Experimental results

Al (Fm-3m, powder): Cubic lattice constant at 25 degC of Al with 1.40 at.% Ge in solid solution, up from 4.0413 kX in pure Al (1 kX = 1.00202 angstrom) | experimental | value 4.0434 kX